Ce7Rh3 is a metal (Eg = 0 eV).

For K2Ce(PO4)2, Eg = 2.46 eV.

CeRh3 is a metal (Eg = 0 eV).

The band gap of cerium diantimonide (CeSb2) is 0 eV, as it is metallic.